Table 3. Forbidden gap of some solids
Material	Eg (eV)
GaFeO₃	2.7
Pb₂NbO₂(SeO₃)₂Cl	3.67
Mn₃TeO₆	2.6
Sm₂CuO₄	1.2